{"formula": "LaZnAsO (P4/nmm)", "source": "lab-measured", "unit cell": "a = 4.1 Å, c = 9.07 Å"}
{"formula": "CrNiO4 (Cmcm)", "source": "lab-measured", "unit cell": "a = 5.482 Å, b = 8.237 Å, c = 6.147 Å, 11.57 Å³ per atom"}
{"formula": "Sc3Ir5B2 (P4/mbm)", "source": "lab-measured", "unit cell": "a = 9.526 Å, c = 3.048 Å"}
{"formula": "SnS (Fm-3m)", "source": "lab-measured", "unit cell": "a = 5.8 Å, 24.39 Å³ per atom"}
{"formula": "BaTaNO2 (Pm-3m)", "source": "lab-measured", "unit cell": "a = 4.112 Å"}
{"formula": "HfPbO3 (Pbam, 100 K)", "source": "lab-measured", "unit cell": "a = 5.856 Å, b = 11.729 Å, c = 8.212 Å, 14.10 Å³ per atom"}
{"formula": "BH3OF4 (P-1)", "source": "lab-measured", "unit cell": "9.84 Å³ per atom"}
{"formula": "C5H5N (P-1, 123 K)", "source": "lab-measured", "unit cell": "9.44 Å³ per atom"}
{"formula": "ZrCr2 (Fd-3m)", "source": "lab-measured", "unit cell": "a = 7.215 Å, 15.65 Å³ per atom"}
{"formula": "Fe3O4 (Fd-3m, inverse spinel)", "source": "lab-measured", "unit cell": "a = 8.396 Å"}
{"formula": "GdAuAl4Ge2 (R-3m)", "source": "lab-measured", "unit cell": "a = 4.212 Å, c = 30.994 Å"}
{"formula": "TaNiTe5 (Cmcm)", "source": "lab-measured", "unit cell": "a = 3.667 Å, b = 13.172 Å, c = 15.142 Å"}
{"formula": "IrRu2 (P63/mmc)", "source": "lab-measured", "unit cell": "a = 2.716 Å, c = 4.312 Å"}
{"formula": "Na3GaP2 (Ibam, 150 K)", "source": "lab-measured", "unit cell": "c = 6.211 Å"}
{"formula": "Mg2Sn (Fm-3m)", "source": "lab-measured", "unit cell": "a = 6.765 Å, 25.80 Å³ per atom"}
{"formula": "CuC2S2(OF)6 (P-1, powder)", "source": "lab-measured", "unit cell": "a = 4.99 Å"}
{"formula": "C25H17N7S4 (P-1, 293 K)", "source": "lab-measured", "unit cell": "12.17 Å³ per atom"}
{"formula": "C3H6O3N2 (P21/c, 200 K)", "source": "lab-measured", "unit cell": "9.80 Å³ per atom"}
{"formula": "BaZr0.94Co0.06O3 (Pm-3m, nanostructure)", "source": "lab-measured", "unit cell": "a = 4.182 Å"}
{"formula": "Mg2SiO4 (Pnma, 295 K)", "source": "lab-measured", "unit cell": "b = 5.979 Å"}
{"formula": "RuS2 (Pa-3)", "source": "lab-measured", "unit cell": "a = 5.57 Å, 14.40 Å³ per atom"}
{"formula": "BaVSe3 (P63/mmc, 295 K)", "source": "lab-measured", "unit cell": "a = 6.999 Å, c = 5.862 Å"}
{"formula": "B10H13Br (P21/c, 143 K)", "source": "lab-measured", "unit cell": "10.14 Å³ per atom"}
{"formula": "DyPdSn (Pnma, polycrystal)", "source": "lab-measured", "unit cell": "c = 7.897 Å"}
{"formula": "FeH16C4N2Cl4 (Pccn, 296 K)", "source": "lab-measured", "unit cell": "a = 7.224 Å, b = 7.284 Å, c = 21.677 Å, 10.56 Å³ per atom"}
{"formula": "NH14SmC4O8Cl2 (P21, 293 K)", "source": "lab-measured", "unit cell": "10.70 Å³ per atom"}
{"formula": "Ca5P12Rh19 (P-62m)", "source": "lab-measured", "unit cell": "a = 12.592 Å, c = 3.882 Å, 14.81 Å³ per atom"}
{"formula": "FeSb6Pb4S14 (P21/c)", "source": "lab-measured", "unit cell": "23.81 Å³ per atom"}
{"formula": "Mg0.6Cd0.4CO3 (R-3c)", "source": "lab-measured", "unit cell": "a = 4.751 Å, c = 15.575 Å"}
{"formula": "LaH5C2PO7 (P-1, 120 K)", "source": "lab-measured", "unit cell": "11.07 Å³ per atom"}
{"formula": "Gd2Si2O7 (Pna21)", "source": "lab-measured", "unit cell": "a = 13.87 Å, b = 5.073 Å, c = 8.33 Å, 13.32 Å³ per atom"}
{"formula": "Sc2Se3 (Fddd)", "source": "lab-measured", "unit cell": "a = 7.668 Å, b = 10.846 Å"}